Task: give the experimental result for P (Cmce, black phosphorus, along a).
Answer: hole mass 0.648 m_e